Ba0.999Eu0.001ClI is known to have a band gap of 6.26 eV.

The accepted value for the band gap of EuH₂ is 1.85 eV.

It takes around 2.91 eV to lift an electron across the band gap of CsEuCl₃.

With a band gap of around 2.15 eV, Na₈Eu₂(Ge₂S₆)₂ is a semiconductor.

The band gap in ZnEuGeS₄ amounts to 2.26 eV.

EuGa₂Te₄ and Lu₂EuSe₄ have band gaps of 1.1 and 1.7 eV, respectively.

Eu₂O₃ has a 4.3 eV band gap.

For Eu(ZnAs)₂, E_g = 1.12 eV.

Ca0.999Eu0.001MgSi2O6 possesses a band gap of 7.9 eV.